silver tetrathiophosphate
Energy gap: 2.43 eV

silver(I) selenite
Energy gap: 3.72 eV

Ag6HgSiSe6
Energy gap: 1.0 eV

Ag8GeS6
Energy gap: 1.39 eV

Ag2BiO3
Energy gap: 1.25 eV

disilver dimolybdate (Ag2Mo2O7)
Energy gap: 2.63 eV